YRuO₃ is characterized by a band gap of approximately 0.07 eV.

RuBe₂ is a metallic conductor, and has no band gap.

For CeRu₄P₁₂, $E_g$ = 0.08 eV.

BaRu₂As₂ is a metal, with no band gap.